Sb2Pt (Pa-3, polycrystal): Solubility limit of In on the Sb site of PtSb2, as nominal x in PtSb2-xInx (x = 0.05 is 2.5% of the Sb atoms), suggested by powder X-ray diffraction: PtIn2 appears at higher x, and up to this x no shift of the cubic lattice constant was detected | experimental | value 0.05 In atoms per formula unit